| Crystal | Gap (eV) |
|---|---|
| La4Bi3 | 0 |
| BiOBr0.625I0.375 | 1.84 |